Table 4. Bandgap of some solids
Material	$E_g$ (eV)
Ru2Th	0
ThSO	2.22
B6Th	0
ThPS	0
ThBe13	0
PtTh	0